CoTa3S6 is metallic, so its energy gap is 0 eV.

Another example is GdSF, with an energy gap of 2.53 eV.

How wide is the energy gap in PtS? It's around 0.64 eV.

Ru2Th is a metallic conductor, and has no energy gap.

CeRu3Si2 is metallic, so its energy gap is 0 eV.

SrRuO3 is a metallic conductor, and has no energy gap.

Another example is Mo4Ru2Se8, with an energy gap of 1.3 eV.

What is the energy gap of PrRu4Sb12? It has none, as it is a metal.

ZrRuSi has no energy gap: it is a metal.

HfRuP is a metal ($E_g$ = 0 eV).